Another example is copper gallium diselenide, with a band gap of about 1.68 eV.

SrCuO2 has a wider band gap (1.42 eV) than LiCu3TiTe4 (1.34 eV).

YCu2 is metallic, so its band gap is 0 eV.

Y0.667Cu3Ti4O12 has a band gap of approximately 1.8 eV.

What is the band gap of CsSn0.28Ge0.72Br3? It is 2.3 eV.